Zn2In2O5 is characterized by a band gap of 2.9 eV.

Na2Nb4O11 (Eg = 3.6 eV) is a wide-gap material.

Ga2O3 (β) exhibits a band gap of 4.85 eV.

The conduction band of CeScO3 lies 2.91 eV above its valence band.